Ru2Th is metallic, so its band gap is 0 eV.

Ruthenium diarsenide is a semiconductor. Its band gap is approximately 0.8 eV.

RuGe is a narrow-gap material whose band gap is approximately 0.15 eV.

RuSi0.5Ge0.5 is a narrow-gap material whose band gap is approximately 0.2 eV.